Experimental results

| composition | value [In fraction x], measured |
|---|---|
| GaP (P63mc, nanostructure): Lower bound on the In fraction x in wurtzite InxGa1-xP at which the gap changes, with rising x, from pseudo-direct (Γ8c-Γ9v) to direct (Γ7c-Γ9v); the crossover lies between x = 0.28 and 0.41, each ± 0.04 | 0.28 |